| Material | Band gap (eV) |
|---|---|
| KTiAsO5 | 3.29 |
| LaNbO4 | 4.35 |
| Pb2VO2(SeO3)2Cl | 2.41 |
| HoNbO4 | 4.93 |
| KZn2BO3Cl2 | 6.39 |
| Li2SnTeO6 | 4.0 |